Experiments find that K4H10PbC2Se4N2O (P-1, 100 K) has a unit cell of 16.93 Å³ per atom. Experiment gives C10H7CaN3O5 (P212121, 298 K) a unit cell of a = 6.764 Å, b = 9.543 Å, c = 16.524 Å, 10.26 Å³ per atom. Experiments find that SrTl2O4 (Pnma) has a unit cell of a = 10.045 Å, b = 3.409 Å, c = 11.691 Å, 14.30 Å³ per atom. Experiments find that Sr2ScRuO6 (C2/m, powder, 295 K) has a unit cell of c = 5.62 Å. Experiments find that FeS (P-62c) has a unit cell of a = 5.965 Å, c = 11.759 Å, 15.10 Å³ per atom. Experiment gives Tl7Ag36Te22 (Fm-3m) a unit cell of a = 18.731 Å, 25.28 Å³ per atom. Experiment gives LaRu4B4 (P42/n) a unit cell of a = 7.541 Å, c = 4.012 Å. Experiments find that FeH14C6NCl2O5 (P-1, 100 K) has a unit cell of 10.78 Å³ per atom. Experiment gives Zr0.992Hf0.008SiO4 (I41/amd) a unit cell of a = 6.593 Å, c = 5.971 Å. Experiments find that Sr5B3BrO9 (C2221) has a unit cell of a = 10.002 Å, b = 14.197 Å, c = 7.458 Å, 14.71 Å³ per atom. Experiment gives CaGeO3 (P-1) a unit cell of c = 8.125 Å. Experiments find that SrMnO3 (P63/mmc, powder, 4H hexagonal) has a unit cell of a = 5.443 Å, c = 9.07 Å.